BaLa2ZnO5 is characterized by a band gap of 4.7 eV. For LaRu3Si2, the band gap is zero. LaErS3 is a semiconductor whose band gap is around 1.6 eV. La2Se3 is a semiconductor. Its band gap is 2.3 eV. LaS has no band gap: it is a metal. What is the band gap of LaRhSi? It has none, as it is a metal.